With a forbidden gap of 3.27 eV, terbium orthochromite is a wide-gap material. Chromium silicon tritelluride is known to have a forbidden gap of 0.4 eV.